BAs (F-43m, 295 K) | lab-measured | thermal conductivity of the isotopically enriched crystal 1180 W/(m K)